Energy gap
- AuZn₃: 0 eV
- Sr2Ni0.8Zn0.2TeO6: 3.76 eV
- CeZn: 0 eV
- ZnTm₂S₄: 3.6 eV